The valence and conduction bands of K2BaP2S6 are separated by around 4.1 eV. The band gap of Ba2Cd(BO2)6 is around 4.59 eV. The band gap is 3.8 eV in BaZn(SeO3)2, against 3.0 eV in Ba3GeS5. The accepted value for the band gap of Ba3In2Ag2Se2O5 is 1.44 eV. For barium chromate (BaCrO4), the band gap is around 2.63 eV. The band gap is 3.21 eV in Ba2SnS3F2, against 1.28 eV in Ba2FeBiS5. The accepted value for the band gap of Ba3SnSb2Se8 is 0.97 eV. Ba4Ge3S9Cl2's band gap is about 2.91 eV.